Cu1.10Ga1.09Ge0.91S4 is known to have a band gap of approximately 2.49 eV. Going from EuErCuS3 to Na8Sn2(Ge2S6)2, the band gap rises from 1.93 eV to 2.06 eV. Cu(NCS)2 ($E_g$ = 1.3 eV) is a semiconductor. With a band gap of approximately 2.02 eV, Ba2As2S5 is a semiconductor. How wide is the band gap in beryllium sulfide (BeS)? It's 5.5 eV.